Bandgap
- calcium magnesium nitride (CaMg2N2): 3.2 eV
- Ba3NaN: 0 eV
- indium(III) nitride: 0.7 eV
- yttrium nitride: 1.5 eV
- Mn3As2H26S8N10: 2.46 eV
- lithium zinc nitride (LiZnN): 1.98 eV